With a band gap of approximately 3.84 eV, Li0.031Ni0.969O is a wide-gap material. YbNi2 is a metal, with no band gap. What is the band gap of YbNi4P2? It has none, as it is a metal. Nickel ditelluride (NiTe2) is a metal ($E_g$ = 0 eV). It takes 1.68 eV to lift an electron across the band gap of YNMO (Y2NiMnO6). For Cu0.8Ni0.2, the band gap is zero.